Ti0.96Cu0.04O2 is a wide-gap material. Its forbidden gap is about 3.06 eV. For Dy4Ti(SeO)4, E_g = 0.31 eV. Potassium tetratitanate (K2Ti4O9) (E_g = 3.54 eV) is a wide-gap material. For LiCu3TiSe4, E_g = 1.86 eV.